C22H22N2O2S2 is a semiconductor. Its band gap is approximately 2.73 eV. SmMo6S8 has a band gap of 0 eV. It is a metal.